Experiments find that Mn3AlC (Pm-3m, extrapolated to 0 K, from the saturation magnetisation, on an induction-melted alloy) has a net moment of 3.6 μB per formula unit.